Take the bandgap of Ca5Al2Sb6 to be around 0.5 eV.

CaPd2Bi2 is metallic, so its bandgap is 0 eV.

Ca5Sb2(NH)2 has a bandgap of 1.88 eV.

CaSnN2 possesses a bandgap of 2.3 eV.

With a bandgap of around 1.98 eV, Ca2CdP2 is a semiconductor.

CaCe2S4 is a semiconductor whose bandgap is approximately 2.15 eV.

Calcium selenide (CaSe) is a wide-gap material. Its bandgap is 3.85 eV.

How wide is the bandgap in calcium lanthanum sulphide? It's 2.7 eV.

How wide is the bandgap in calcium copper oxychloride (Ca2CuO2Cl2)? It's 2.04 eV.

It takes 7.0 eV to lift an electron across the bandgap of burnt lime (CaO).